| Material | Gap (eV) |
|---|---|
| PtSn4 | 0 |
| BiPt | 0 |
| AlPtU | 0 |
| Pt5Th | 0 |
| GdPt3Si | 0 |
| LaPt2 | 0 |